V3B2
Bandgap: 0 eV

Ca2BN2Cl
Bandgap: 3.99 eV

Ga0.995B0.005Se
Bandgap: 1.96 eV

La2CaB10O19
Bandgap: 8.3 eV

CuB2O4
Bandgap: 4.0 eV

BC2N
Bandgap: 2.0 eV

TiB2
Bandgap: 0 eV

BTa2
Bandgap: 0 eV

DyNi2B2C
Bandgap: 0 eV

Li2Pt3B
Bandgap: 0 eV